Potassium hexabromotellurate(IV) (K2TeBr6) is known to have a band gap of 2.17 eV.

Another example is silver(I) telluride (Ag2Te), with a band gap of 0.06 eV.

For niobium(IV) telluride, the band gap is zero.

PbTe0.65Se0.35 is a narrow-gap material. Its band gap is 0.3 eV.

Zinc telluride exhibits a band gap of 2.26 eV.

CsZnErTe3 is a semiconductor with a band gap of 2.12 eV.

Another example is tellurium trioxide, with a band gap of around 3.25 eV.

The valence and conduction bands of lead(II) telluride (PbTe) are separated by 0.31 eV.

For Tc3Mo, the band gap is zero.

ThTc2 is a metallic conductor, and has no band gap.